The band gap of Ti₅Si₃ is 0 eV, as it is metallic.

Sr0.95Ti0.995Cu0.005O3 has a band gap of 3.3 eV.

BaTi(PO₄)₂ possesses a band gap of 3.8 eV.

The accepted value for the band gap of Ti0.993V0.007O2 is 3.18 eV.

Take the band gap of LiCu₃TiS₄ to be 2.23 eV.

Consider Cs2Sn0.25Ti0.75Br6, which has a band gap of approximately 1.81 eV.

For Bi₄Ti₃O₁₂, the band gap is 3.1 eV.

TiSnO₃ is characterized by a band gap of about 1.82 eV.

With a band gap of about 3.3 eV, Ba₂ZrTiO₆ is a wide-gap material.

Re₂₄Ti₅ has a band gap of 0 eV. It is a metal.